| Crystal | E_g (eV) |
|---|---|
| lead(II) selenite | 3.17 |
| BiOBr0.125I0.875 | 1.75 |
| tungsten(VI) oxide (WO3) | 2.7 |
| PdCrO2 | 0 |